The forbidden gap is 8.12 eV in NH4Be2BO3F2, against 3.1 eV in Ba1.724H2.447Cl.

It takes about 7.4 eV to lift an electron across the forbidden gap of H2O.

Ba1.764H2.529I is a wide-gap material. Its forbidden gap is around 3.1 eV.